For La3Pd4Ge4, the bandgap is zero.

ScPdSi is metallic, so its bandgap is 0 eV.

What is the bandgap of BiPd2? It has none, as it is a metal.

Ta4Pd3Te16 is a metal (E_g = 0 eV).

The bandgap of PdSn is 0 eV, as it is metallic.

Pd2ZrAl is a metal, with no bandgap.

With a bandgap of 0.2 eV, PdSe is a narrow-gap material.

PdRhO2 is a metallic conductor, and has no bandgap.

FePd3 is a metal, with no bandgap.

BiPdSe has a bandgap of 0 eV. It is a metal.